UGe3
Band gap: 0 eV

KEuGeS4
Band gap: 1.71 eV